Measured properties

compound & method & plasma energy [eV] \\
\hline
ZrSiS (P4/nmm, along c, 295 K) & experiment & 1.1 \\
GdCuAl3 (I4mm, in the basal plane, 13 K) & experiment & 3.3 \\